What is the band gap of La2CoIrO6? It is 0.26 eV.

Y3Co is a metal (Eg = 0 eV).